What is the band gap of niobium tin carbide? It has none, as it is a metal.

For Pb0.83Sn0.17Se, the band gap is about 0.11 eV.

IrSn2 has no band gap: it is a metal.

The band gap in tin disulfide amounts to 2.2 eV.